LaNiBN is metallic, so its band gap is 0 eV. LaPO4 possesses a band gap of approximately 8.7 eV. LaPb3 has a band gap of 0 eV. It is a metal. Consider LaFS0.51Se0.49, which has a band gap of about 2.35 eV. The band gap of La2O3 is 6.0 eV. LaSn3 is a metallic conductor, and has no band gap.